Reported measurements

- Bi12GeO20 (I23): refractive index (lab-measured) 2.5
- ZnSiAs2 (I-42d, at 11000 nm, in the basal plane): refractive index (lab-measured) 3.2
- BaAl2Si2O8 (C2/c, at 589 nm, middle principal value): refractive index (lab-measured) 1.6
- K0.94Ca0.02Na0.01Cu2.03Zn0.02Fe0.01S2.05O10H2.59 (C2/m, at 589 nm, middle principal value): refractive index (lab-measured) 1.6
- N2H8BeF4 (Pnma, powder, at 589 nm, greatest principal value): refractive index (lab-measured) 1.4
- NaIn(SiO3)2 (C2/c, at 589 nm): refractive index (lab-measured) 1.7
- NaHgCl3O2H4 (Pnma, powder, at 589 nm, least principal value): refractive index (lab-measured) 1.6
- TiO2 (Pbca, at 589 nm, least principal value): refractive index (lab-measured) 2.6